For RhTeCl, the gap is about 0.7 eV. Cs2SnCl5.77Br0.23's gap is approximately 4.63 eV. Rubidium chloride has a gap of 8.29 eV. The gap in Cs2SnCl5.6Br0.4 amounts to 3.87 eV.